For Pb3Zr5, the band gap is zero.

Another example is Zr3N4 (I-43d), with a band gap of about 1.6 eV.

For zirconium pentatelluride (ZrTe5), $E_g$ = 0.07 eV.

Barium zirconium oxide ($E_g$ = 5.3 eV) is an insulator.

Take the band gap of Li2ZrTeO6 to be 4.06 eV.

How wide is the band gap in Zn2BHO4? It's approximately 5.33 eV.

What is the band gap of ZnAg? It has none, as it is a metal.

Zinc rhodate exhibits a band gap of around 2.2 eV.

K2Zn3S4 is characterized by a band gap of 3.7 eV.

For Zn2InGaO5, the band gap is about 3.23 eV.